Bandgap
- Ag8SnSe6: 0.82 eV
- Gd4O4Se3: 1.46 eV
- NaZrCuSe3: 1.0 eV
- Nb3Se5Cl7: 1.49 eV
- FeNi2Se4: 0 eV
- EuCu2SnSe4: 1.55 eV
- Tl3AsSe3: 1.3 eV
- Hg0.85Mn0.15Se: 0.41 eV
- Hf3SeS5: 1.73 eV
- Ba2MnO2Ag1.86Se2: 1.18 eV